Laboratory data

formula, source, unit cell
Gd2Zn6Ge3 (P-62m), lab-measured, "a = 7.594 Å, c = 4.029 Å, 18.29 Å³ per atom"